Ga₂SnTa₅ is a metal (E_g = 0 eV).

For In1.2Ga0.8HgSe4, the gap is 1.79 eV.

Take the gap of manganese selenogallate to be 2.5 eV.

GaTe0.6Se0.4 has a gap of approximately 1.78 eV.

AgGaO₂ (β) is a semiconductor. Its gap is around 2.18 eV.

Ga₂Se₃ (sphalerite) is a semiconductor whose gap is around 1.98 eV.

E_g(Ge0.969Ga0.026Mo0.005O2) = 4.6 eV.

Sm₄GaSbS₉ possesses a gap of approximately 2.23 eV.

Take the gap of CdGa₂S₂Se₂ to be 2.67 eV.

Ga2Se1.2Te1.8 (E_g = 1.3 eV) is a semiconductor.